Band gap
- BaGeOS2: 4.43 eV
- Cs2WO1.3Cl4.7: 1.35 eV
- neodymium orthochromite (NdCrO3): 3.1 eV
- Bi12TiO20: 3.1 eV
- lithium orthophosphate: 8.0 eV
- bismuth titanate niobate (Bi3TiNbO9): 3.1 eV
- Sr0.95Ti0.995Cu0.005O3: 3.3 eV
- sodium iridate (Na2IrO3): 0.42 eV
- diniobium pentoxide (Nb2O5): 3.4 eV
- cadmium gallium oxide: 3.5 eV